Ba2Cd(BO2)6 has a 4.59 eV gap.

The conduction band of Tl2CdGeSe4 lies approximately 1.71 eV above its valence band.